Another example is copper cobaltite (CuCo2O4), with a band gap of approximately 1.38 eV.

The accepted value for the band gap of Ba2ZnTeO6 is about 3.52 eV.

Nb3O7F has a 3.39 eV band gap.

The band gap in vanadium(IV) oxide amounts to approximately 0.65 eV.